## MgO (Fm-3m, (100) face): Surface energy of the MgO (100) cleavage face, from cleaving a single crystal in vacuum (energy cost per unit area of new surface, positive)
Measured results
value: 1300 erg/cm2